Table 2. Band gap of some solids
Material	Eg (eV)
Cu6Ge6O18	3.47
BaNbO(IO3)5	3.64
BaZr0.9999Bi0.0001O3	4.9
BaSnO3	3.1
BaB2O4	6.2
La2CrO6	2.39